The band gap is 3.3 eV in BaBi4Ti4O15, against 1.69 eV in CeV2BiO8. BiPdSe is metallic, so its band gap is 0 eV. The conduction band of LiBiO3 lies 1.63 eV above its valence band.